Mg2GeSe4 is a semiconductor with a band gap of 2.02 eV. MgGa2Se4 (I-4) has a wider band gap (2.96 eV) than trimagnesium dinitride (Mg3N2) (2.8 eV). How wide is the band gap in Mg3Sb1.4Bi0.6? It's 0.27 eV.